Some typical values of the band gap are 3.5 eV for KCa2Nb3O10, 3.4 eV for K2ZnSe2, 8.0 eV for KClO3, 2.46 eV for K4GeSe4, 0 eV for KHg2, 2.2 eV for K3Sm(AsS4)2, 2.34 eV for KYbSiS4, 0 eV for K, 3.5 eV for KBa2Ta3O10 and 4.02 eV for KIO3.